When H2C4S4O (P21/c, 293 K) is measured, the unit cell is 15.27 Å³ per atom.
When FeNi3Pt4 (P4/mmm, 52 nm) is measured, the unit cell is c = 3.625 Å.
When KBiF6 (P-4c2, powder) is measured, the unit cell is a = 5.248 Å, c = 10.07 Å.
Researchers measured BiFe0.9Cu0.1O3 (R3c, nanostructure) and found that its unit cell is a = 5.582 Å.
Researchers measured ScB4Ir3 (P63/m) and found that its unit cell is a = 7.576 Å, c = 3.442 Å, 10.69 Å³ per atom.
Researchers measured Ca3Ru2O7 (Cmc21, bilayered Ruddlesden-Popper n=2, orthorhombic, B21ma setting) and found that its unit cell is a = 5.372 Å, b = 5.53 Å, c = 19.572 Å.
When URu2Si2 (I4/mmm) is measured, the unit cell is c = 9.567 Å.
Researchers measured AgSbS2 (Cc) and found that its unit cell is 23.17 Å³ per atom.
Researchers measured Ge0.2Sn0.8Te (Fm-3m) and found that its unit cell is a = 6.261 Å.
When Pr2Pb2O7 (Fd-3m, powder) is measured, the unit cell is a = 10.872 Å.
When Mo0.48Nb0.52 (Im-3m) is measured, the unit cell is a = 3.214 Å.
When AgRhO2 (R-3m, powder) is measured, the unit cell is a = 3.069 Å, c = 18.591 Å.
Researchers measured MgCr2O4 (Fd-3m, powder) and found that its unit cell is a = 8.328 Å.
Researchers measured Bi2(SO4)3 (C2/c, powder) and found that its unit cell is a = 17.338 Å, b = 6.778 Å, c = 8.31 Å.
When Yb2AlSi2 (P4/mbm) is measured, the unit cell is c = 4.226 Å.
Researchers measured RbMnFe(CN)6 (F-43m, high-temperature cubic Mn(II)Fe(III) phase, 300 K) and found that its unit cell is a = 10.5 Å.